Forbidden gap
- Cu2BaGeSe4: 1.88 eV
- Sr2CuO3: 1.5 eV